The band gap in NaInS0.5Se1.5 amounts to 2.48 eV. The band gap of Cs5P5Se12 is 2.17 eV.